The valence and conduction bands of BiPO4 (P21/c) are separated by about 3.85 eV.

Bi2O2NCN has a bandgap of 1.8 eV.

The valence and conduction bands of Bi2FeCrO6 are separated by 1.5 eV.

With a bandgap of approximately 1.44 eV, CuBiSCl2 is a semiconductor.

BaBiBS4 has a bandgap of 2.34 eV.

Take the bandgap of BiYWO6 to be around 2.71 eV.